| Crystal | Band gap (eV) |
|---|---|
| CeZn3P3 | 0.37 |
| Ce7Ni3 | 0 |